Values from experiment

[measured] HoGa0.34Si1.56 (Imma, 120 K): unit cell = a = 3.97 Å, b = 4.02 Å, c = 13.401 Å
[measured] NdCu4Au (F-43m, polycrystal, 295 K): unit cell = a = 7.196 Å